Na3AlAs2 (Ibam) | experimental | unit cell a = 6.895 Å, b = 13.604 Å